Experimental results

- FeSi (P213, cubic B20): unit cell (measured) a = 4.495 Å